## SiC (P63mc, 6-layer polytype): Magnetic moment per Mn atom in 6H-SiC implanted with 5e15 Mn ions per cm2 (80 keV, 365 degC); only part of the Mn is on Si sites, and implantation vacancies are thought to contribute
Measured results
value: 0.7 muB per Mn atom

## LiNbO3 (R3c): Largest magnetic moment per Mn atom in ferromagnetic Mn-implanted LiNbO3 over 1 to 5 at.% Mn, reached at 3 at.% Mn in the implanted layer, with Mn mainly on Li sites
Measured results
value: 5.83 muB per Mn atom

## Mn3ZnC (Pm-3m, powder): Approximate ordered moment per Mn atom in the cubic collinear ferromagnetic state of Mn3ZnC, which is the room-temperature structure (not a low-temperature saturation value)
Measured results
value: 1.3 muB per Mn atom

## Mn3ZnC (Pm-3m, powder): Ordered moment per Mn atom in the collinear, ferromagnetically aligned Mn layers of the low-temperature ferrimagnetic state of Mn3ZnC
Measured results
value: 1.6 muB per Mn atom